Gap
- Re2Y: 0 eV
- YTaN2O: 2.1 eV
- YCrB4: 0.2 eV
- YSeBO2: 3.45 eV